Band gap
- Eu₂ZnGe₂S₆O: 2.35 eV
- LaZn₃P₃: 0.4 eV
- barium zirconium oxide (BaZrO₃): 5.3 eV
- BaHf0.54Zr0.46S3: 1.94 eV
- Tc₂Zr: 0 eV
- KZrCuS₃: 1.4 eV